The band gap is 4.96 eV for Ca2Si5N8 and 7.9 eV for Ca0.999Eu0.001MgSi2O6.